The band gap in Tl4PbI6 amounts to 2.35 eV.

TlSbP2S6 is known to have a band gap of approximately 2.34 eV.

Tl2InGaTe4 is a semiconductor whose band gap is 0.88 eV.

The band gap in Tl2TeI6 amounts to about 1.47 eV.

How wide is the band gap in Tl2SnSe3? It's around 1.3 eV.

It takes 0.72 eV to lift an electron across the band gap of AgTlSe2.